Energy gap
- Cu2NiSnSe4: 1.1 eV
- YNi5: 0 eV